UPt is a metal (E_g = 0 eV).

The accepted value for the forbidden gap of PtS is 0.64 eV.

What is the forbidden gap of AlPt? It has none, as it is a metal.

Nb2Pt is a metal, with no forbidden gap.

PtNb is a metal (E_g = 0 eV).

Nb5OPt3 has no forbidden gap: it is a metal.

CeInPt4 is a metallic conductor, and has no forbidden gap.

Y3Pt4Ge13 has a forbidden gap of 0 eV. It is a metal.

Cs2PtI6 is known to have a forbidden gap of 1.3 eV.

Pt5Th is a metal (E_g = 0 eV).